By experiment, one obtains for CaF2 (Fm-3m, powder, at 589 nm) a refractive index of 1.433.
Measurements on K2Ca2S3O12 (P212121, powder, at 589 nm, least principal value) yield a refractive index of 1.522.
By experiment, one obtains for Al0.66Ga0.34N (P63mc, film, at 1064 nm, in the basal plane) a refractive index of 2.147.
Measurements on Na2NiS2O12H8 (P21/c, powder, at 589 nm, middle principal value) yield a refractive index of 1.52.
Measurements on N2H8SiF6 (Fm-3m, at 589 nm) yield a refractive index of 1.369.
By experiment, one obtains for KTa0.91Nb0.09O3 (Pm-3m, at 633 nm) a refractive index of 2.2338.
Measurements on InBO3 (R-3c, at 643.8 nm, in the basal plane) yield a refractive index of 1.8733.
By experiment, one obtains for Mg3Al2Si3O12 (Ia-3d, at 589 nm) a refractive index of 1.714.